Band gap
- cesium nonachlorodibismuthate: 3.28 eV
- CsDyZnS3: 3.84 eV
- cesium fluoride (CsF): 9.9 eV
- CsCu2Br3: 3.89 eV
- Cs2MnP2Se6: 2.19 eV
- CsSnCl0.3Br2.7: 1.87 eV